For CdSnSCl₂, E_g = 2.87 eV.

SnP₂S₆ exhibits a gap of around 2.3 eV.